The conduction band of Cs₂SnS₁₄ lies around 2.44 eV above its valence band.

CsBa₂GeS₄Cl is a wide-gap material. Its band gap is around 3.33 eV.

Another example is CsGaSnS₄, with a band gap of around 3.02 eV.

It takes around 3.0 eV to lift an electron across the band gap of CsHgBr₃.